For Cd2BiVO6, the band gap is 2.78 eV.

V3As has no band gap: it is a metal.

For YbVO4, Eg = 3.79 eV.

Pb5(VO4)3Cl exhibits a band gap of around 2.99 eV.

The conduction band of Sr4V2(Se2O7)3 lies approximately 2.66 eV above its valence band.

The band gap of PbVO3Cl is 2.25 eV.